Reported measurements

SbI3 (R-3, in the basal plane) by measurement -> static permittivity 16